Measured properties

composition, source, unit cell
"CeAuSb (P63/mmc, powder, YPtAs-type hexagonal, 298 K)", experimental, "a = 4.61 Å, c = 16.63 Å"
"GeN3F7 (P21/c, 243 K)", experimental, 18.1 Å³ per atom
"Sb2Te3 (R-3m, trigonal, quintuple-layer structure)", experimental, "a = 4.26 Å, c = 30.46 Å"
"La0.49Sr1.51V0.49Mo1.51O6 (Pnma, nearly cubic perovskite refined as orthorhombic, 300 K)", experimental, "a = 5.59 Å, b = 7.9 Å, c = 5.61 Å"